Measured properties

## TePb (Fm-3m, polycrystal, 295 K): Frequency of the additional Pb-S-like transverse optical mode at room temperature in PbTe with 8% of the Te replaced by S (two-mode behaviour)
Measured results
value: 155 cm-1

## Ga2O3 (R-3c, film): Frequency of the highest Eu infrared TO phonon of corundum Ga2O3 with 76% of Ga replaced by Al; up from literature values of 563-572 cm-1 with no Al
Measured results
value: 618.6 cm-1

## CdSe (F-43m, nanostructure, 0.9 nm, 77 K): Raman frequency of the Cd-Se LO phonon in unalloyed CdSe nanoplatelets (0.9 nm thick, 77 K), the x = 0 reference of a CdSe(1-x)S(x) series in which this mode falls as S replaces Se
Measured results
value: 203.7 cm-1

## LiIO3 (P63): Magnitude of the cubic crystal-field parameter Dq of dilute Co2+ on the octahedral Li site of alpha-LiIO3, from its d-d optical spectrum (the t2g-eg splitting of the Co 3d levels is 10 Dq; this is not a change of the host's band gap)
Measured results
value: 797 cm-1

## MgO (Fm-3m): Photon energy of the lower component of the weak near-infrared absorption doublet ascribed to trace Fe2+ in MgO (a transition within the Fe ion, far below the host's absorption edge)
Measured results
value: 9700 cm-1

## ZnCu2GeSe4 (I-42m, film): Raman frequency of the mixed S-Se mode that appears in Cu2ZnGeSe4 on alloying, with about 50% of the Se replaced by S (up from 221 cm-1 at 27% S)
Measured results
value: 228 cm-1

## Ga2O3 (R-3c): Frequency of the highest Eu infrared TO phonon with all Ga of corundum Ga2O3 replaced by Al (sapphire); up from literature values of 563-572 cm-1 with no Al
Measured results
value: 633.5 cm-1

## Bi (R-3m, 295 K): Raman frequency of the host-like Bi-Bi A1g mode with 5% of the Bi replaced by Sb, at room temperature
Measured results
value: 96.603 cm-1

## MgSiO3 (R-3): Wavenumber of the lower of two infrared O-H stretching bands with O-H nearly perpendicular to c that hydrogen adds to ilmenite-type MgSiO3 (akimotoite) holding 350 ppm by weight H2O as hydroxyl. The hydrogen came in as water during growth, so it may be paired with cation vacancies rather than be an isolated interstitial
Measured results
value: 3300 cm-1

## WSe2 (P63/mmc, film, 1 layer, 5 K): Raman frequency of the new mode, assigned to an A1' W-Te vibration and absent from pure WSe2, that appears in monolayer WSe2 when 4% of the Se is replaced by Te, at 5 K
Measured results
value: 191 cm-1

## Mg2As2O7 (C2/m, powder): Frequency of the infrared band that appears when 10% of the As in Mg2As2O7 is replaced by P, tentatively assigned to the symmetric As-O-As bridge stretch made active by the loss of average inversion symmetry (absent in pure Mg2As2O7)
Measured results
value: 623 cm-1

## NaCl (Fm-3m, 4.2 K): Frequency of the third lowest of five far-infrared resonant modes assigned to F-F pairs in NaCl with 1.8 mol% of Cl replaced by F, at 4.2 K (an absolute frequency, not a shift)
Measured results
value: 40.2 cm-1

## UO2 (Fm-3m, film, 17 nm, 295 K): Approximate T2g Raman wavenumber (not a shift) at room temperature of a 17 nm (001) film strained -0.237% in plane (compressive) and -0.767% out of plane. The film is oxygen-rich (UO2.23, estimated from its cell volume), so its difference from bulk UO2 is not due to strain alone
Measured results
value: 470 cm-1

## GaP (F-43m): Approximate frequency of the AlP-like zone-centre LO mode in Ga1-xAlxP with half of the Ga replaced by Al (x = 0.5)
Measured results
value: 480 cm-1

## InAs (F-43m): Approximate frequency of the disorder-induced first-order Raman band that appears in InAs(1-x)P(x) when about half of the As is replaced by P (x near 0.5), attributed to the maximum of the transverse acoustic phonon density of states; a band position, not a shift
Measured results
value: 55 cm-1

## ZrN (Fm-3m): Frequency of the lower (transverse) acoustic peak in the density-of-states-like Raman spectrum of ZrN compressed to 9.4 GPa, up from 179 cm-1 at 0.2 GPa (no pressure medium)
Measured results
value: 189 cm-1

## GaP (F-43m, nanostructure): Room-temperature frequency of the E2(low) Raman mode that appears when GaP has the wurtzite structure and is absent in zinc blende
Measured results
value: 78.1 cm-1

## PbBrF (P4/nmm): Room-temperature frequency of the fluorine-only B1g Raman mode of PbFBr with nominally 25% of Br replaced by I (about 15% by X-ray diffraction); it is lower than the 221 cm-1 of pure PbFBr
Measured results
value: 219.5 cm-1

## TaSe2 (R3m, 3-layer polytype, film, 1 layer): Size of the shift of the in-plane (E2g-type) Raman mode between monolayer TaSe2 (217 cm-1) and bulk-like 3R flakes; reported as a red shift from monolayer to bulk, though one sentence of the source gives the opposite direction
Measured results
value: 7.4 cm-1

## ZrS3 (P21/m): Raman wavenumber of the Ag(3) mode in unalloyed ZrS3 (x = 0); it rises nearly linearly with Ti fraction x in Zr1-xTixS3, to 179 cm-1 at x = 1
Measured results
value: 154 cm-1

## GaAs (P63mc, nanostructure): E1(LO) phonon frequency of a wurtzite GaAs nanowire at the greatest uniaxial (not biaxial) tension along c, about 2% strain as inferred from a k·p fit, down from 289.2 cm-1 unstrained, at room temperature
Measured results
value: 286.6 cm-1

## Al2NiO4 (Fd-3m, nanostructure): Frequency of the Raman F2g mode assigned to tetrahedral metal-oxygen vibration, with all the Ni of NiAl2O4 replaced by Co; down from 549 cm-1 in NiAl2O4
Measured results
value: 516 cm-1

## MoWSe4 (P-6m2, powder): Position of the middle of three broad Raman bands in Mo0.5W0.5SSe, i.e. with half of the Se replaced by S (x = 0.5); an approximate absolute frequency, not a shift
Measured results
value: 355 cm-1

## S (R-3, polycrystal, 295 K): Raman frequency of the Eg ring-bending mode of rhombohedral S6 compressed to 8.3 GPa at room temperature (203 cm-1 at ambient pressure in earlier work)
Measured results
value: 216.1 cm-1

## KNO3 (R3m, film, 260 nm): Lowest TO frequency of the low-energy polar Raman modes in a 260 nm ferroelectric KNO3 film: the bulk crystal's broad peak at 120 cm-1 shifts down and splits into TO-LO pairs at 92/97 and 107/113 cm-1
Measured results
value: 92 cm-1

## Sb2Te3 (R-3m, powder): Frequency of the A1g(1) Raman mode with 80% of the Sb replaced by Bi (Bi1.6Sb0.4Te3), down from a literature value of 70.6 cm-1 in pure Sb2Te3
Measured results
value: 63.3 cm-1

## SiO2 (P3221, 293 K): Frequency of the strongest A1 Raman line of alpha-quartz-type Si1-xGexO2 with all Si replaced by Ge (x = 1), down from 463.6 cm-1 in pure quartz
Measured results
value: 442.2 cm-1

## GaN (P63mc, film, wurtzite, 300 K): phonon deformation potential c of E1(TO), per unit strain
Measured results
value: 379 cm-1

## AgTe3I (Pmna, 295 K): Wavenumber of the lower Te-Te ring-stretching Raman band at room temperature with one third of the Te replaced by Se (AgISeTe2); it is lowered from 170 cm-1 in pure AgTe3I
Measured results
value: 163 cm-1

## Ga2O3 (R-3c, film): Frequency of the second-highest Eu infrared TO phonon of corundum Ga2O3 with 76% of Ga replaced by Al; up from 474.3 cm-1 with no Al
Measured results
value: 548.6 cm-1

## CdSe (F-43m, nanostructure, 0.9 nm, 77 K): Raman frequency of the CdS-like LO phonon with 50% of the Se in CdSe replaced by S; it rises with S content to 298.8 cm-1 in pure CdS (0.9 nm nanoplatelets, 77 K)
Measured results
value: 294.2 cm-1

## S (R-3, polycrystal, 295 K): Raman frequency of the A1g libration of rhombohedral S6 compressed to 8.3 GPa at room temperature (120 cm-1 at ambient pressure in earlier work)
Measured results
value: 162.2 cm-1